EuPd₂Sb₂ is a metal, with no bandgap. For BiSnSbO₆, E_g = 2.83 eV. The bandgap of antimony selenide iodide (SbSeI) is about 1.7 eV. Cobalt triantimonide (E_g = 0.23 eV) is a narrow-gap material.